Table 6. Band gap of some solids
Material	E_g (eV)
AgPbBiSe₃	0.48
CsPb₂Cl₅	4.27
Pb₉As₄S₁₅	1.6
Pb0.8Sn0.2S	1.22